| Crystal | Band-gap energy (eV) |
|---|---|
| NpOs₂ | 0 |
| BaO₃Os | 0 |
| Ca₅(PO₄)₂(SiO₄) | 5.16 |
| CrPS₄ (C2) | 2.0 |